The accepted value for the bandgap of SrCdGeSe4 is 1.9 eV.

With a bandgap of approximately 1.68 eV, TlSbP2Se6 is a semiconductor.

It takes 1.87 eV to lift an electron across the bandgap of Pr4Se3O4.

LaSeF (P4/nmm) is characterized by a bandgap of around 2.2 eV.

The conduction band of copper zinc tin selenide (Cu2ZnSnSe4) lies 1.0 eV above its valence band.

GaS0.37Se0.63's bandgap is approximately 2.24 eV.